compound & method & value [%/GPa] \\
\hline
LiF (Fm-3m, 298 K): relative change of the thermal conductivity per GPa of pressure (positive for a rise), near ambient pressure, from measurements up to 1 GPa at about 298 K & experiment & 12 \\
NbSe2 (P63/mmc, along c, 3.5 K): Linear compressibility -dln(c)/dP of the c axis of 2H-NbSe2 under hydrostatic pressure between 4.6 and 8.6 GPa at 3.5 K (charge-density wave suppressed); positive means c shrinks & experiment & 0.48 \\
MgO (Fm-3m, 298 K): Logarithmic pressure derivative of the thermal conductivity, d ln(kappa)/dP, near 298 K, from measurements up to 1.2 GPa; positive means the conductivity rises with pressure & experiment & 5 \\
NbSe2 (P63/mmc, in the basal plane, 3.5 K): Linear compressibility of the in-plane lattice constant a of 2H-NbSe2 under hydrostatic pressure (measured up to 8.6 GPa) at 3.5 K; positive means a shrinks & experiment & 0.36 \\